Reported measurements

Task: give the experimental result for Rb3Cu8Se6 (C2/m).
Answer: unit cell 21.53 Å³ per atom

Task: give the experimental result for Mn3Sn (P63/mmc).
Answer: unit cell a = 5.67 Å, c = 4.53 Å, 15.77 Å³ per atom